PuRh₂ has no band gap: it is a metal. PuP is a metallic conductor, and has no band gap. What is the band gap of PuB₂C? It has none, as it is a metal. For PuPt₂, the band gap is zero.